By experiment, one obtains for Ba3GdInS6 (R-3c, 153 K) a unit cell of a = 12.07 Å, c = 13.82 Å, 26.4 Å³ per atom. Measurements on AgAuPd2 (Fm-3m) yield a unit cell of a = 3.98 Å. Measurements on LiB3O5 (Pna21, 98 K) yield a unit cell of a = 8.48 Å, b = 7.4 Å, c = 5.22 Å, 9.1 Å³ per atom. By experiment, one obtains for HfNbTaTiZrC5 (Fm-3m, ceramic, rock-salt, disordered metal sublattice) a unit cell of a = 4.5 Å. By experiment, one obtains for FeP (Pnma) a unit cell of a = 5.1 Å, b = 3.25 Å, c = 5.7 Å, 11.8 Å³ per atom. By experiment, one obtains for SmSeF (P4/nmm, powder) a unit cell of c = 7.1 Å. Measurements on BaSiO3 (P212121, powder) yield a unit cell of a = 4.58 Å, b = 5.62 Å, c = 12.45 Å. By experiment, one obtains for LuBi (Fm-3m, polycrystal) a unit cell of a = 6.14 Å.